GdCo9Si4 is a metal ($E_g$ = 0 eV). Cobalt(II) iodate has a 3.7 eV gap.